| compound | value [GPa], measured |
|---|---|
| Li2S (Fm-3m): Approximate pressure at which Li2S changes reversibly from cubic antifluorite (Fm-3m) to orthorhombic anticotunnite (Pnma) on compression | 13 |
| InNi3 (P63/mmc): Applied pressure under which hexagonal (hP8, D0_19) Ni3In turned into the cubic cP4 (L1_2) phase when heated to high temperature; the cubic phase reverted to hexagonal on annealing at low pressure. This is the pressure of the high-temperature treatment, not an equilibrium boundary or a room-temperature transition pressure | 6.5 |
| HgSe (F-43m): Pressure above which compressed HgSe (zinc blende at ambient pressure, cinnabar in between) has transformed to the NaCl structure, marked by the complete loss of its Raman modes | 16 |
| RuO2 (Pa-3): Pressure above which RuO2 that starts as rutile (distorted to the orthorhombic CaCl2 type from about 7 GPa) transforms to the cubic Pa-3 phase; the rutile-type forms are the stable ones below it | 12 |
| Fe (Im-3m, 300 K): Adiabatic bulk modulus (Voigt average of measured single-crystal constants) of iron after the change from bcc to hcp (epsilon), under 15 GPa of pressure at 300 K; the value for the hcp phase itself, not a difference | 250 |
| BaTiS3 (P63/mmc, powder): Bulk modulus B0 of hexagonal BaTiS3, from a third-order Birch-Murnaghan fit (B0' = 4.1) to the fall of the unit-cell volume with pressure at room temperature; uncertainty 2.9 GPa | 55.4 |
| BeTe (F-43m, powder): Pressure at which zinc-blende (B3) BeTe transforms, reversibly and in first order, to the NiAs-type (B8) phase on compression (uncertainty ±5 GPa) | 35 |
| ScF3 (Pm-3m, powder, cubic ReO3-type to rhombohedral, 300 K): cubic Pm-3m to rhombohedral tilted phase at ambient temperature | 0.7 |
| LiIn (Fd-3m, powder): Pressure at which LiIn transforms, on compression with thermal annealing, from the ambient NaTl-type (Fd-3m) phase to the CsCl-type (beta-brass) phase; CsCl type is the stable form above this pressure (uncertainty 1 GPa) | 11 |
| Ag2S (P21/c, monoclinic phase I to orthorhombic phase II): P21/n (phase I) to P212121 (phase II) | 5.1 |
| MnGe (P213, powder, cubic B20, 300 K): high-spin to low-spin, maximal coexistence pressure, paramagnetic state | 7.2 |
| CoI2 (P-3m1): Pressure at which the gap of CoI2 closes and it turns from an antiferromagnetic insulator into a metal (critical pressure of the Mott transition, on compression) | 12 |
| BeSe (F-43m): Pressure at which zinc-blende (B3) BeSe transforms, reversibly and in first order, to the NiAs (B8) structure (uncertainty ±5 GPa); the NiAs phase is the stable one above it, to at least 72 GPa | 56 |
| VBO3 (R-3c): Approximate pressure (diamond-anvil compression, not biaxial strain) at which VBO3 undergoes an abrupt electronic transition; the optical gap, 3.02 eV in the low-pressure phase, falls to 2.25 eV in the high-pressure phase | 30 |
| TmPO4 (I41/amd, zircon, 300 K): onset of zircon to monoclinic (probably monazite-type) phase on compression | 21.2 |
| CaF2 (Fm-3m, powder, 300 K): Zero-pressure bulk modulus of CaF2 after its change from fluorite to the cotunnite (Pnma) phase, from a Birch-Murnaghan fit to high-pressure volumes with K0' fixed at 4.7 (uncertainty 5 GPa; the fluorite phase has 82 GPa) | 74 |